| Material | Band gap (eV) |
|---|---|
| Zn₃V₂TeO₁₀ | 2.96 |
| Zn₂TiO₄ | 3.44 |
| K₃Rb₃Zn₄Sn₃Se₁₃ | 2.6 |
| CaMg1.42Zn0.58N2 | 2.8 |
| Zn₂Te₃O₈ | 3.75 |
| K2Mg0.5Zn2.5Se4 | 3.06 |
| Zn₃Ta₂O₈ | 4.5 |
| Ca₂ZnN₂ | 1.6 |
| Cu1.95Zn1.00Ge0.37Si0.64Se4 | 1.78 |
| Zn0.83Cd0.17Se | 2.49 |